It takes approximately 5.8 eV to lift an electron across the band gap of ZrO₂. KZrCuSe₃ is characterized by a band gap of around 0.9 eV. Os₂Zr is a metallic conductor, and has no band gap. ZrRuSi is a metal, with no band gap. Take the band gap of Ba₂ZrTiO₆ to be 3.3 eV. Zr₃N₄ (I-43d) is characterized by a band gap of 1.6 eV.